Laboratory data

[experimental] YNi2B2C (I4/mmm, at low temperatures, by heat capacity in 9 T, on a polycrystal): Sommerfeld coefficient = 19.7 mJ/(mol K²)
[experimental] C2CoTh (Amm2, from the heat capacity, on a polycrystal): Sommerfeld coefficient = 8.38 mJ/(mol K²)
[experimental] CaVO3 (Pnma, below 20 K, by heat-pulse calorimetry, on a polycrystal): Sommerfeld coefficient = 9.25 mJ/(mol K²)
[experimental] BaSbPt (P-6m2, by heat capacity, on single crystals): Sommerfeld coefficient = 6.86 mJ/(mol K²)
[experimental] CeNiSn (Pnma, roughly, below 1 K, from the heat capacity): Sommerfeld coefficient = 40 mJ/(mol K²)
[experimental] La2Rh3Ge5 (Ibam, roughly, by relaxation calorimetry, on a polycrystal): Sommerfeld coefficient = 20 mJ/(mol K²)
[experimental] CeCoSi (P4/nmm, in the antiferromagnetic phase, below 6 K, from the heat capacity, on a polycrystal): Sommerfeld coefficient = 23.9 mJ/(mol K²)
[experimental] CeAl3 (P63/mmc): Sommerfeld coefficient = 1620 mJ/(mol K²)
[experimental] CrB2 (P6/mmm, at a low temperature, from the heat capacity, on a single crystal): Sommerfeld coefficient = 13 mJ/(mol K²)
[experimental] CeAgSb2 (P4/nmm, on a single crystal): Sommerfeld coefficient = 65 mJ/(mol K²)
[experimental] FeGe (P213, at low temperatures, from the heat capacity, on single crystals): Sommerfeld coefficient = 10.6 mJ/(mol K²)
[experimental] AlPtU (P-62m, from the heat capacity, on a single crystal): Sommerfeld coefficient = 69 mJ/(mol K²)